Experiment gives ZnS (P63mc, at room temperature, by spectroscopic ellipsometry, on a film) an exciton binding of 0.041 eV. Experiments find that Sb2Se3 (Pnma, for the direct exciton, at a low temperature, by photoreflectance, on a single crystal) has an exciton binding of 0.013 eV.